CaBi2 is a metal (E_g = 0 eV).

Zr3Bi has no energy gap: it is a metal.

It takes 3.43 eV to lift an electron across the energy gap of strontium bismuth niobium oxide.

For Bi1.1Sb0.9Te2S, the energy gap is approximately 0.36 eV.

Bismuth monoiodide possesses an energy gap of about 0.14 eV.

BiSbYO4Cl possesses an energy gap of 2.35 eV.

The energy gap of EuCuBi is 0 eV, as it is metallic.

Take the energy gap of lithium bismuthide to be about 0.7 eV.

GeSbBiTe4 is known to have an energy gap of around 0.2 eV.

For Bi2TeO5, the energy gap is 3.21 eV.